Some typical values of the bandgap are 1.84 eV for SbSeBr and 2.36 eV for Cs2InAgBr6.